For nickel monosilicide (NiSi), the band gap is zero. For FeNiSb6, the band gap is approximately 0.16 eV. For Pt0.5Ni0.5, the band gap is zero. Sr2Ni0.2Zn0.8TeO6 is a wide-gap material whose band gap is 4.05 eV. CeAl3Ni2 is a metallic conductor, and has no band gap. HfNi2Al is a metallic conductor, and has no band gap. The band gap of Ni3Sn is 0 eV, as it is metallic. Ni0.3333TiS2 is metallic, so its band gap is 0 eV. What is the band gap of CeNiSi2? It has none, as it is a metal. Nickel(II) chloride (NiCl2) is a wide-gap material whose band gap is 4.7 eV.